How wide is the band gap in MnZn(GeN2)2? It's 2.6 eV. Lithium nitride (Li3N) has a 2.2 eV band gap. Consider (NH4)2PtI6, which has a band gap of 1.36 eV. E_g(Sr3.00N0.92O0.060Sb1.00) = 1.15 eV. Zn0.76Ga0.24N0.24O0.76 and BaSi2O2N2 have band gaps of 2.83 and 6.6 eV, respectively. It takes about 4.95 eV to lift an electron across the band gap of C4H8N2O3. For indium nitride, the band gap is 0.7 eV. Dimolybdenum nitride (Mo2N) is a metallic conductor, and has no band gap. Al5C3N has a band gap of 2.2 eV.